Bi₂CrO₆'s band gap is approximately 2.05 eV.

CeCo₉Si₄ is metallic, so its band gap is 0 eV.

What is the band gap of CeCoIn₅? It has none, as it is a metal.

It takes 2.5 eV to lift an electron across the band gap of CoCr₂O₄.

CoTe₂ has a band gap of 0 eV. It is a metal.

UCo₂Ge₂ has no band gap: it is a metal.